For GeHfIr, the energy gap is zero. Cs2SnGeBr6 possesses an energy gap of 1.9 eV.